AuMn
Band gap: 0 eV

Yb₃In₃Ge₂Au
Band gap: 0 eV

Ag₃AuTe₂
Band gap: 0.58 eV

Au₂Pb
Band gap: 0 eV